Table 2. Band gap of some solids
Material	Eg (eV)
BaGa4Se7	2.64
Sr0.98Ba0.02SnO3	3.97
Ba2AlSbS5	2.57
Ba1.724H2.447Cl	3.1
LiBa2GaS4	3.54
BaGe2	1.0
Ba2DySbO6	4.52
Ag2BaSiSe4	1.83
Ba2Cr4GeSe10	0.64
BaNi2P2	0